Bandgap
- Rb₂CuCl₂Br₂: 1.88 eV
- RbGeBr₃: 2.74 eV
- Rb₂PtI₆: 1.33 eV
- Rb₃Ti₃P₅O₂₀: 3.54 eV
- Rb₂SnCl₆: 4.42 eV
- RbPb₂Cl₅: 4.83 eV